Q: What standard entropy has been measured for Bi7Te3 (R-3m, powder, 298 K)?
A: 594.2 J/(mol K).

Q: What standard entropy has been measured for FeTiO3 (R-3, 298.15 K)?
A: 108.9 J/(mol K).